| Compound | Band gap (eV) |
|---|---|
| Li0.9Zn0.1Ge1.9Ga0.1N3 | 3.72 |
| GeS0.46Se0.54 | 1.36 |
| LaIrGe3 | 0 |
| SrCdGeSe4 | 1.9 |
| In2Ge2O7 | 4.43 |
| Zn2GeO4 | 4.68 |
| K2Cu2GeS4 | 2.3 |
| CsGeB3O7 | 5.76 |
| Cs2CdGe3S8 | 3.38 |
| GeAs2 | 1.06 |